| Compound | Eg (eV) |
|---|---|
| LiMgP | 2.43 |
| LiMgN | 3.3 |
| Li2ZnGeSe4 | 2.5 |
| Li2CdSnSe4 | 2.2 |